The conduction band of C16H24Cl4CuN2 lies 2.53 eV above its valence band.

Bi2YO4Cl possesses a band gap of 2.5 eV.

The band gap of C16H22Cl6F2N2Sn is about 4.24 eV.

Cs2UCl6 has a 3.17 eV band gap.